Na₃PS₄
Band gap: 4.05 eV

Bi₂InNbO₇
Band gap: 2.7 eV

NbB
Band gap: 0 eV

BaNbO₂N
Band gap: 1.7 eV

Bi₂GaNbO₇
Band gap: 2.75 eV

Nb₃Pb
Band gap: 0 eV